Measured properties

Measurements on NbC (Fm-3m, rocksalt, McMillan) yield an electron–phonon coupling constant of 0.848.
Measurements on BaSn5 (P6/mmm, McMillan) yield an electron–phonon coupling constant of 0.77.